| Compound | Energy gap (eV) |
|---|---|
| germanium disulphide (GeS2) | 3.4 |
| NaAsS2 | 2.23 |